The gap of Pd5Te is 0 eV, as it is metallic.

K2PdC2 is characterized by a gap of about 2.55 eV.

For P2Pd3S8, the gap is about 2.12 eV.

The gap of ScPdGe is 0 eV, as it is metallic.